The energy gap of Mn3Sn is 0 eV, as it is metallic.

Rb2MnP2Se6 has a wider energy gap (2.41 eV) than Mn4Si7 (0.6 eV).

Ti4MnBi2 has an energy gap of 0 eV. It is a metal.

GdMnO3 is known to have an energy gap of about 1.2 eV.

For SrMnGe2O6, $E_g$ = 3.39 eV.

Ca3Mn2O7 is a semiconductor whose energy gap is 1.29 eV.

For YMnO3, $E_g$ = 1.28 eV.

IrMn3 has no energy gap: it is a metal.

MnNb3S6 is a metallic conductor, and has no energy gap.